The accepted value for the band gap of Li2CdGeSe4 is 2.5 eV.

BiCuOS0.5Se0.5 is a semiconductor whose band gap is 0.89 eV.

Cd5Te4Se possesses a band gap of around 1.43 eV.

SnS1.7Se0.3 (E_g = 1.87 eV) is a semiconductor.

What is the band gap of LaS0.513Se0.487F? It is 2.35 eV.

What is the band gap of CuAlGeSe4? It is approximately 2.25 eV.